Table 2. Gap of some solids
Material	Eg (eV)
CsPb2Cl3.57Br1.43	4.1
V3Pb	0